- PrBS3 (Pna21, 300 K): unit cell (experimental) a = 7.543 Å, b = 6.007 Å, c = 8.89 Å
- Cs2Sb4O11 (C2/m): unit cell (experimental) 15.99 Å³ per atom
- NaTaO3 (Pnma): unit cell (experimental) a = 5.658 Å, b = 7.931 Å, c = 5.588 Å, 12.54 Å³ per atom
- TaNO (I41/amd): unit cell (experimental) a = 3.92 Å, c = 10.113 Å
- AsS (P21/c, 293 K): unit cell (experimental) 24.99 Å³ per atom
- Fe4N (Pm-3m, film): unit cell (experimental) a = 3.798 Å
- Cr2CuO4 (I41/amd, 295 K): unit cell (experimental) a = 6.034 Å, c = 7.789 Å, 10.13 Å³ per atom
- Ba2P2S6 (P21/c): unit cell (experimental) b = 7.58 Å
- Fe2SiO4 (Pnma, 293 K): unit cell (experimental) a = 10.471 Å, b = 6.086 Å, c = 4.818 Å, 10.97 Å³ per atom
- ZrCuHg2 (F-43m): unit cell (experimental) a = 6.96 Å, 21.07 Å³ per atom
- C24H12 (P21/c, 295 K): unit cell (experimental) a = 10.085 Å, b = 4.691 Å
- C6H3O2NCl2 (P-1, 150 K): unit cell (experimental) 12.94 Å³ per atom
- Cs2ZrCl6 (Fm-3m, 295 K): unit cell (experimental) a = 10.407 Å
- SmNiC2 (Amm2): unit cell (experimental) a = 3.703 Å, b = 4.529 Å, c = 6.098 Å
- Zr5GaSn3 (P63/mcm, powder): unit cell (experimental) a = 8.66 Å, c = 5.879 Å
- VRu (P4/mmm, polycrystal): unit cell (experimental) a = 2.944 Å, c = 3.126 Å
- Sn0.95In0.05S (Pnma, film): unit cell (experimental) a = 11.15 Å
- Ba3SmIr2O9 (P63/mmc): unit cell (experimental) a = 5.925 Å, c = 14.785 Å, 14.98 Å³ per atom
- U2TlSe6 (Immm, 100 K): unit cell (experimental) a = 4.039 Å, b = 5.552 Å, c = 21.646 Å, 26.97 Å³ per atom
- Fe3Si (Fm-3m, powder, cubic AlFe3-type, 300 K): unit cell (experimental) a = 5.65 Å
- La2RhSi3 (P63/mmc, powder, AlB2-derived hexagonal): unit cell (experimental) a = 8.28 Å, c = 8.65 Å
- LiMnHSO5 (P21/c): unit cell (experimental) 10.56 Å³ per atom
- Cu2SnS1.5Se1.5 (Cc): unit cell (experimental) b = 11.74 Å
- InBi (P4/nmm, 300 K): unit cell (experimental) a = 5.01 Å, c = 4.782 Å